Cd(SbO₃)₂ is a wide-gap material with a forbidden gap of about 3.48 eV.

Cs₂CdSn₃Se₈ (Eg = 2.16 eV) is a semiconductor.

The conduction band of K₂Cd(SeO₃)₂ lies around 4.77 eV above its valence band.

The conduction band of Cd0.9Be0.1Te lies about 1.72 eV above its valence band.

Another example is LiCdP, with a forbidden gap of 1.3 eV.

CsCdCeSe₃ (Eg = 2.4 eV) is a semiconductor.

Cd₂NF is a semiconductor whose forbidden gap is about 2.48 eV.

Take the forbidden gap of SrCdSiS₄ to be 3.61 eV.

Tl₂CdGeSe₄ possesses a forbidden gap of 1.71 eV.

Another example is KAgCdS₂, with a forbidden gap of around 1.92 eV.